Measured properties

Task: give the experimental result for Ta0.9V0.1C (Fm-3m).
Answer: Young's modulus 490 GPa

Task: give the experimental result for NbCo2 (Fd-3m).
Answer: Young's modulus 290 GPa

Task: give the experimental result for Mo (Im-3m).
Answer: Young's modulus 332 GPa

Task: give the experimental result for TaC0.98 (Fm-3m, 300 K).
Answer: Young's modulus 567 GPa

Q: What Young's modulus has been measured for Ti0.9V0.1C (Fm-3m)?
A: 471 GPa.

Task: give the experimental result for Ta (P42/mnm, film).
Answer: Young's modulus 188 GPa

Task: give the experimental result for Zr0.775Nb0.225C (Fm-3m).
Answer: Young's modulus 436 GPa

Task: give the experimental result for Ni3Sn4 (C2/m, polycrystal).
Answer: Young's modulus 152 GPa

Q: What Young's modulus has been measured for Nd2Si2O7 (P41, ceramic, type A, 300 K)?
A: 153 GPa.

Q: What Young's modulus has been measured for Er (P63/mmc)?
A: 70 GPa.

Q: What Young's modulus has been measured for WC (P-6m2)?
A: 637 GPa.

Q: What Young's modulus has been measured for NiAl (Pm-3m)?
A: 183 GPa.

Task: give the experimental result for Ag3Sn (Pmmn).
Answer: Young's modulus 75 GPa

Q: What Young's modulus has been measured for Tm2O3 (Ia-3, polycrystal)?
A: 185 GPa.

Task: give the experimental result for Ti0.49V0.51C (Fm-3m).
Answer: Young's modulus 469 GPa

Q: What Young's modulus has been measured for Mg2SiO4 (Pnma, 296 K)?
A: 198 GPa.